$E_g$(copper iodide (CuI)) = 3.0 eV. Cu7GeSe5I possesses a band gap of about 1.37 eV. Ba3In2O5Cu2S1.5Se0.5 is a semiconductor with a band gap of 1.65 eV. K2Cu2ThS4 has a band gap of 2.17 eV.